$E_g$(Hf₃SeS₅) = 1.73 eV.

HfNi₂Al has a band gap of 0 eV. It is a metal.